The valence and conduction bands of Ca₂GeGa₂S₆O are separated by 3.15 eV. CaHg₅ is a metallic conductor, and has no band gap.